Values from experiment

By experiment, one obtains for Fe3.231Co0.069Ge (P63/mmc, 5 K) a saturation moment per atom of 1.574 μB.
By experiment, one obtains for Co2MnSi (Fm-3m, film, L2_1 full Heusler, 10 K) a saturation moment per atom of 1.238 μB.
By experiment, one obtains for CeFe9Si4 (I4/mcm, tetragonal, ordered NaZn13-derived, 10 K) a saturation moment per atom of 0.4071 μB.
Measurements on CoFeCrGa (F-43m, cubic quaternary Heusler, LiMgPdSn type, 8 K) yield a saturation moment per atom of 0.5175 μB.
By experiment, one obtains for Fe2.375V0.625Ge (Fm-3m, cubic L21 Heusler, 5 K) a saturation moment per atom of 0.56 μB.
By experiment, one obtains for EuRh2Si2 (I4/mmm, tetragonal) a saturation moment per atom of 1.4 μB.
Measurements on TiCo2Ge (Fm-3m, polycrystal, 2 K) yield a saturation moment per atom of 0.4975 μB.
Measurements on MnGe0.6 (P63/mcm, 2 K) yield a saturation moment per atom of 1.762 μB.
By experiment, one obtains for ErAl7Fe5 (I4/mmm, 2 K) a saturation moment per atom of 0.1 μB.
By experiment, one obtains for GdNi5 (P6/mmm) a saturation moment per atom of 1.033 μB.
Measurements on MnAs (P63/mmc, hexagonal NiAs-type, 0 K) yield a saturation moment per atom of 1.7 μB.
By experiment, one obtains for Fe0.33Co0.67 (Im-3m, nanostructure, 5 K) a saturation moment per atom of 2.215 μB.
By experiment, one obtains for NdMn6Sn6 (Immm, 2 K) a saturation moment per atom of 1.154 μB.
By experiment, one obtains for EuFe2P2 (I4/mmm, powder, ThCr2Si2-type, 2 K) a saturation moment per atom of 1.34 μB.
By experiment, one obtains for GdN (Fm-3m, film, rock salt, 10 K) a saturation moment per atom of 3.75 μB.
By experiment, one obtains for Co2.04Fe1.07Al0.89 (Fm-3m, 4.2 K) a saturation moment per atom of 1.35 μB.